Table 9. Energy gap of some solids
Material	$E_g$ (eV)
La2TiZnO6	3.9
Bi12SnO20	2.86
Lu0.5Dy0.5VO4	3.64
bismuth cobaltite (BiCoO3)	1.7
Ba2CoO2Ag2Se2	1.49
BaLa2ZnO5	4.7